CsSnBr2Cl possesses a bandgap of about 2.1 eV. E_g(K2CsSb) = 1.0 eV. The bandgap is 3.3 eV in cesium telluride (Cs2Te), against 2.63 eV in CsZnErSe3. With a bandgap of 2.64 eV, Cs2NaVCl6 is a semiconductor. CsYbZnS3's bandgap is 2.61 eV. Going from Cs2AgTlBr6 to dicesium oxide, the bandgap rises from 0.95 eV to 2.0 eV. Cs2LiVO4 has a bandgap of 3.7 eV. The valence and conduction bands of caesium lithium yttrium chloride are separated by 7.5 eV.